LaPdSi₃ has no band gap: it is a metal. CdSiAs₂ and Ca₂Si₅N₈ have band gaps of 1.55 and 4.96 eV, respectively. It takes 1.17 eV to lift an electron across the band gap of Ba0.928Ca0.072Si2.